The valence and conduction bands of Cu₂PHO₅ are separated by 3.2 eV.

The bandgap is 1.63 eV in EuScCuS₃, against 0.95 eV in Cu₃SbSe₃.

CuBiS₂ (E_g = 1.65 eV) is a semiconductor.